Measured properties

- Ti5Sn3 (P63/mcm): unit cell (experimental) a = 8.049 Å, c = 5.454 Å, 19.13 Å³ per atom
- C2H4O2N (Pbca, 120 K): unit cell (experimental) a = 6.506 Å, b = 7.263 Å, c = 12.772 Å, 8.38 Å³ per atom
- GdCuW2O8 (P-1): unit cell (experimental) 12.63 Å³ per atom
- HfOs (Pm-3m): unit cell (experimental) a = 3.239 Å, 16.99 Å³ per atom
- C6H4F2IN (P-1, 106 K): unit cell (experimental) 12.79 Å³ per atom
- ThTi2O6 (C2/c): unit cell (experimental) 12.11 Å³ per atom
- CsSb (P21/c): unit cell (experimental) 45.71 Å³ per atom
- Fe5Co4Ni (Im-3m): unit cell (experimental) a = 2.854 Å
- La5Si3 (I4/mcm): unit cell (experimental) a = 7.976 Å, c = 14.107 Å, 28.05 Å³ per atom
- LiTi2O4 (Fd-3m, powder, normal spinel): unit cell (experimental) a = 8.403 Å
- CoH7C3NO7 (P212121, 293 K): unit cell (experimental) a = 7.684 Å, b = 7.755 Å, c = 13.02 Å, 10.21 Å³ per atom
- Mo0.92Co0.08 (Im-3m): unit cell (experimental) a = 3.136 Å
- Na2MgSn (P63/mmc, 293 K): unit cell (experimental) a = 5.049 Å, c = 10.095 Å, 27.85 Å³ per atom
- UGa5Co (P4/mmm): unit cell (experimental) a = 4.236 Å, c = 6.728 Å, 17.24 Å³ per atom
- C16H14IN3O2 (P1, 293 K): unit cell (experimental) 10.90 Å³ per atom
- Cs2Cu3SnF12 (P21/c, powder, monoclinic low-temperature phase, P21/n setting, 25 K): unit cell (experimental) a = 7.891 Å, b = 7.085 Å, c = 10.566 Å